SrCO3 (Pnma) was studied experimentally, and its transverse speed of sound equals 2.8 km/s.

Mg3Bi2 (P-3m1, polycrystal) was studied experimentally, and its transverse speed of sound equals 1.522 km/s.